Bandgap
- Na3BiO4: 2.61 eV
- silver bismuth tetraiodide: 1.72 eV